La₄Ti₃O₁₂
Band gap: 3.9 eV

LaMnPO
Band gap: 1.0 eV

lanthanum gallium oxide
Band gap: 4.4 eV

LaIrSi₃
Band gap: 0 eV

LaRu₄As₁₂
Band gap: 0 eV

LaMg₂
Band gap: 0 eV

lanthanum(III) chloride
Band gap: 7.0 eV

La₇Pd₃
Band gap: 0 eV

lanthanum dihydride (LaH₂)
Band gap: 0 eV

lanthanum vanadate (LaVO₄)
Band gap: 3.5 eV